Some typical values of the bandgap are 3.27 eV for Na2In2SiS6, 0 eV for thorium disilicide (ThSi2), 3.6 eV for Y4S3(Si2O7) and 1.4 eV for osmium disilicide.